Band gap
- Pb3Nb2O8: 2.72 eV
- Nb6C5: 0 eV
- LiNb0.75Ta0.25O3: 4.1 eV
- PbBi2Nb2O9: 2.88 eV
- Ag2Nb4O11: 3.1 eV
- LiNbO3: 4.0 eV